Sr₃SiO is a semiconductor. Its bandgap is 0.84 eV.

Pb₂Ti₄O₉F₂'s bandgap is about 3.0 eV.

BiCuOS0.5Se0.5 has a bandgap of about 0.89 eV.

La₂TeO₆ is characterized by a bandgap of about 4.3 eV.